Table 4. Bandgap of some solids
Material	$E_g$ (eV)
Cd3As1.32P0.68	0.23
Hg0.316Cd0.684Se	1.03
ZnCdSe₂	2.1
Cd0.95Mn0.05Te	1.66
Cd0.245Hg0.755Te	0.14
CdSb	0.45
CdO	0.84
CdGeAs₂	0.53
CsCdInTe₃	1.78
Cd0.9716Zn0.0284Te	1.53